TiAl3 is metallic, so its band gap is 0 eV.

LiAl is a metal, with no band gap.

SrAlGe is a metal (Eg = 0 eV).

CeAuAl3 is a metallic conductor, and has no band gap.